Experimental results

Task: give the experimental result for Ag0.65Bi0.45I2 (R-3m, powder, CdCl2-type rhombohedral, UV-visible absorption).
Answer: band gap 1.5 eV

Q: What band gap has been measured for AlN (P63mc, film, wurtzite, spectroscopic ellipsometry)?
A: 6.1 eV.

Q: What band gap has been measured for BiOBr (P4/nmm, powder, diffuse-reflectance absorption edge)?
A: 2.65 eV.

Q: What band gap has been measured for W0.951La0.049O3 (P21/c, nanostructure, UV-visible absorbance)?
A: 2.52 eV.